Table 1. Band gap of some solids
Material	$E_g$ (eV)
Pb3P2S8	2.4
Na3InP2	1.37
P (black)	0.3
RuPAs	0.8
indium(III) phosphide	1.35
dinickel phosphide	0
BaPS3	4.3
CdAg2(PS3)2	2.49
iron tetraphosphide	0.32
boron subphosphide (B6P)	3.3